SrTa2O6 (orthorhombic) has a 4.4 eV bandgap.

The bandgap of TaAl3 is 0 eV, as it is metallic.

The conduction band of CuTaO3 lies about 2.23 eV above its valence band.

Going from BaTaO2N to Y2Ta2O5N2, the bandgap rises from 1.8 eV to 2.2 eV.

For TbTaO4, E_g = 4.0 eV.

The accepted value for the bandgap of TaON (P21/c) is approximately 2.4 eV.

The conduction band of TaS3 lies 0.14 eV above its valence band.

Ta2Si is a metal, with no bandgap.

Na2Ta4O11 is a wide-gap material. Its bandgap is approximately 4.3 eV.